The band gap in calcium ferrite (CaFe₂O₄) amounts to about 1.9 eV.

Calcium boride (CaB₆) is characterized by a band gap of 1.0 eV.

Eg(calcium oxide) = 7.0 eV.

What is the band gap of Ca₂CdAs₂? It is 1.0 eV.

Ca₂CdP₂ is a semiconductor with a band gap of approximately 1.98 eV.

The valence and conduction bands of calcium tantalum oxynitride are separated by around 2.4 eV.